CdLa2S4 is known to have a forbidden gap of 2.6 eV.

Zn3In2S6 has a 2.81 eV forbidden gap.

SnS0.1Se0.9 is a semiconductor with a forbidden gap of 0.86 eV.

The forbidden gap in CuBiSCl2 amounts to about 1.44 eV.